Some typical values of the gap are 0.94 eV for CuIn5Te8, 2.26 eV for zinc telluride, 0.89 eV for In2Cu0.9AgTe4, 0.33 eV for PbTe0.5Se0.35S0.15, 1.72 eV for MnCd4Te5, 1.1 eV for gallium sesquitelluride (Ga2Te3), 1.79 eV for GaSe0.7Te0.3, 3.9 eV for cadmium tellurite (CdTeO3), 1.32 eV for TeI (α) and 1.57 eV for Cd0.9Zn0.1Te.